For AgTlTe2, $E_g$ = 0.6 eV.

For VAl(TeO4)2, the energy gap is approximately 2.9 eV.

How wide is the energy gap in Zn2Te3O8? It's 3.75 eV.

Rh2Te has no energy gap: it is a metal.